The band gap is 2.2 eV for NaK₃Sn₃Se₈ and 6.39 eV for KZn₂BO₃Cl₂.